| Compound | Band gap (eV) |
|---|---|
| Li₂HgSnSe₄ | 1.93 |
| Li₂MnSnSe₄ | 2.03 |
| Li₃SrMnN₃ | 1.11 |
| Hg₃Li | 0 |